CoLu3 is a metallic conductor, and has no bandgap.

The accepted value for the bandgap of CoSb3 is 0.23 eV.

What is the bandgap of BiCoO3? It is approximately 1.7 eV.

Li2CoSnS4 is known to have a bandgap of 2.42 eV.

How wide is the bandgap in CoCl2? It's 3.35 eV.

What is the bandgap of La3Se4Cl? It is 1.75 eV.